Some typical values of the gap are 2.27 eV for AgAlTe₂ and 0 eV for Ce(AgGe)₂.